Some typical values of the band gap are 1.63 eV for Cu₂ZnGeSe₄, 2.06 eV for NaGe₃P₃, 0 eV for Y₂AlGe₃ and 1.6 eV for CsGeI₃.